Ca₃Pd₄Bi₈ has no bandgap: it is a metal. What is the bandgap of CaNi₃? It has none, as it is a metal. CaSb₂ is metallic, so its bandgap is 0 eV. CaSnO₃ has a 4.4 eV bandgap. CaTa₄O₁₁ has a bandgap of 4.4 eV. What is the bandgap of Ca₂PbO₄? It is about 2.94 eV. Ba0.928Ca0.072Si2 exhibits a bandgap of approximately 1.17 eV. What is the bandgap of Ca₂Pb? It is 0.46 eV. CaI₂ is an insulator whose bandgap is 6.0 eV. Consider Ca₅Ga₂Sb₆, which has a bandgap of 0.43 eV.